Values from experiment

composition	ordered moment (lab-measured) [μB]
Mn(IO3)2 (P21, powder, for Mn, 1.6 K)	4.26
Ba2La2Ni(WO6)2 (R-3, powder, for Ni, 1.7 K)	1.94